Experimental results

## LaMnSi (P4/nmm): Approximate Néel temperature of LaMnSi, below which the Mn spins order as a stack of (001) planes that are each antiferromagnetic within the plane
Measured results
value: 310 K

## MnNiSb (F-43m, polycrystal): Antiferromagnetic Néel temperature with 93% of the Ni in NiMnSb replaced by Cu
Measured results
value: 50 K

## NbAlCo2 (Fm-3m): Ferromagnetic Curie temperature of Co2TaAl, the end member with all Nb replaced by Ta (x = 1); the same source lists 383 K for unsubstituted Co2NbAl
Measured results
value: 260 K

## MnSb (P63/mmc): Curie temperature (ferromagnetic order) of bulk NiAs-type MnSb with 70% of the Sb replaced by As; it falls monotonically to this value from 580 K in pure MnSb
Measured results
value: 240 K

## Eu(ZnP)2 (P-3m1): Néel temperature (canted antiferromagnetic order of the Eu moments) with all P replaced by As, EuZn2As2, the x = 1 end of EuZn2(P1-xAsx)2
Measured results
value: 19.2 K

## TbAl2 (Fd-3m): Magnetic ordering temperature at the tricritical point of Y-diluted TbAl2, where the paramagnetic, spin-glass and quasi-ferromagnetic phases meet, at Tb0.27Y0.73Al2 (73% of the Tb replaced by Y); with more Y the order is spin glass
Measured results
value: 8.6 K

## Zr(Fe2Si)2 (P42/mnm, polycrystal): Neel temperature of long-range antiferromagnetic (spin-density-wave) order with 46% of the Si replaced by Ge, ZrFe4(Si0.54Ge0.46)2; it rises with Ge content from short-range order at about 6 K in ZrFe4Si2
Measured results
value: 23 K

## Mn2AlB2 (Cmmm): Néel temperature (antiferromagnetic order) with 26% of the Mn replaced by Fe
Measured results
value: 350 K

## Zr(MnGe)6 (P6/mmm, powder): Paramagnetic Curie-Weiss temperature, fitted above the Néel point; positive means that ferromagnetic exchange dominates, attributed to the Mn-Mn coupling within the kagome planes
Measured results
value: 542 K

## FeB (Pnma): Approximate ferromagnetic Curie temperature of Fe0.5Ni0.5B (50% of Fe replaced by Ni), from a broad ac-susceptibility anomaly; lowered from 590 K in FeB
Measured results
value: 225 K

## La2Mn2Se2O3 (I4/mmm, powder): Néel temperature, below which the Mn spins have collinear antiferromagnetic order with k = (0,0,0) (nearest Mn neighbours within a plane antiparallel, moments along c)
Measured results
value: 168.1 K

## InCuTe2 (I-42d, powder): Cation order-disorder temperature of CuInTe2: on heating, the Cu/In-ordered tetragonal chalcopyrite (I-42d) turns into the cubic high-temperature phase (not into CuAu-type P-4m2 order)
Measured results
value: 936 K